Be₂₂Tc is metallic, so its bandgap is 0 eV. Lu0.5Tb0.5VO4 exhibits a bandgap of around 3.0 eV. It takes about 3.27 eV to lift an electron across the bandgap of terbium orthochromite (TbCrO₃). SrTb₂S₄ exhibits a bandgap of 2.88 eV. $E_g$(Cu₃TbS₃) = 1.62 eV. Terbium orthotantalate is a wide-gap material whose bandgap is 4.0 eV. TbMn₂O₅ has a bandgap of around 1.4 eV. PbTb₂Te₄ is characterized by a bandgap of around 0.49 eV. Another example is KTbSe₄, with a bandgap of approximately 1.65 eV. What is the bandgap of Mo₆S₈Tb? It has none, as it is a metal.